Measured properties

| formula | direction of the moments, lab-measured |
|---|---|
| InPtTm (P-62m, along [100], [110] and [010], at 1.6 K, by neutron diffraction, on a powder) | in the basal plane |
| Sr2CuWO6 (I4/m, at 3 K, by neutron diffraction, on a powder) | along a |
| EuGe3Pt (I4mm, at 2 K, from the magnetic susceptibility, on a single crystal) | in the basal plane |
| TbCrO4 (I41/a, at 2 K, by neutron diffraction, on a powder) | along c |
| BaV2Ni2O8 (R-3, by neutron diffraction, on a powder) | in the basal plane |
| Er2Ti2O7 (Fd-3m, at 0.3 K, by neutron diffraction, on a single crystal) | along ⟨211⟩, perpendicular to each Er site's own ⟨111⟩ axis |
| Y3Co8Sn4 (P63mc, at 1.5 K, by polarised small-angle neutron scattering, on a single crystal) | in the basal plane |
| ErNi2P2 (I4/mmm, of the Er moments, perpendicular to the a axis that the order doubles, by neutron diffraction, on a powder, for Er) | in the basal plane, along a |